| Material | Band gap (eV) |
|---|---|
| LaFS0.25Se0.75 | 2.28 |
| sodium fluoride (NaF) | 11.5 |
| nickel difluoride | 9.0 |
| Cs₂AgF₄ | 2.2 |
| gallium(III) fluoride | 9.8 |
| Sr₃Ti₂O₅F₄ | 3.51 |